Chrome carbide is a metal, with no band gap.

For dichromium boride, the band gap is zero.

CrPS₄ (C2) is a semiconductor whose band gap is about 2.0 eV.

CrFeO₃ has a 1.67 eV band gap.

Cuprous chromite exhibits a band gap of about 3.2 eV.

The accepted value for the band gap of cadmium chromium sulfide (CdCr₂S₄) is around 1.6 eV.

Consider silver(I) chromate, which has a band gap of about 1.8 eV.

CrTa₃S₆ has a band gap of 0 eV. It is a metal.

The band gap in lead(II) chromate (PbCrO₄) amounts to 2.3 eV.

For La₂CrO₆, the band gap is about 2.39 eV.